The band gap of EuPt4Ge12 is 0 eV, as it is metallic.

SrPd2Ge2 is a metal, with no band gap.

Cd4GeSe6 has a 1.77 eV band gap.

Gd3WO6Cl3 (E_g = 3.65 eV) is a wide-gap material.

Gadolinium sesquichloride (Gd2Cl3) (E_g = 0.85 eV) is a semiconductor.

The accepted value for the band gap of GdAG (Gd3Al5O12) is 5.87 eV.